Values from experiment

## Na2Cu2TeO6 (C2/m, 200 K)
Experimental results
unit cell: 12.2 Å³ per atom